Sr2ZnO2Cl2 is a wide-gap material whose bandgap is 3.66 eV. The bandgap of Ag0.25Zn0.75 is 0 eV, as it is metallic. The bandgap in ZnHg3S2Cl4 amounts to approximately 2.65 eV. Consider CsGdZnS3, which has a bandgap of 3.7 eV. Another example is ZnCd4Te5, with a bandgap of 1.64 eV. Zn0.07Cd0.93S (E_g = 2.5 eV) is a semiconductor.